Iron diselenide possesses a band gap of about 0.9 eV.

Consider Tl2Sn(AsSe3)2, which has a band gap of 1.08 eV.

How wide is the band gap in CuAuSe4? It's around 0.52 eV.

The conduction band of palladium(II) selenide (PdSe) lies 0.2 eV above its valence band.

The valence and conduction bands of iridium diselenide (IrSe2) are separated by 1.0 eV.

The valence and conduction bands of lead selenohypodiphosphate (Pb2P2Se6) are separated by around 1.88 eV.